Ruthenium monosilicide (RuSi) exhibits a bandgap of 0.26 eV.

E_g(Ca6SiGeO2) = 0.84 eV.

Take the bandgap of Y6Si2.5S14 to be 2.4 eV.

YIr2Si2 has a bandgap of 0 eV. It is a metal.

Na3Si17 is a metallic conductor, and has no bandgap.

LaPt3Si is a metallic conductor, and has no bandgap.

CeCoSi is a metal (E_g = 0 eV).

How wide is the bandgap in silicon? It's about 1.12 eV.

LaRhSi has no bandgap: it is a metal.

Ag8SiSe6 has a bandgap of around 0.97 eV.